Measurements on SnSe (Pnma) yield a hole mass of 0.35 m_e.

By experiment, one obtains for CuInS2 (I-42d, heavy holes, 4.2 K) a hole mass of 1.28 m_e.

Measurements on P (Cmce, few layer, 4 layers, black phosphorus (puckered honeycomb layers), along c, 4.5 K) yield a hole mass of 0.18 m_e.

By experiment, one obtains for BiCuSeO (P4/nmm, powder) a hole mass of 0.6 m_e.

By experiment, one obtains for Mg2Si (Fm-3m) a hole mass of 0.87 m_e.

By experiment, one obtains for GaAs (F-43m, light holes) a hole mass of 0.09 m_e.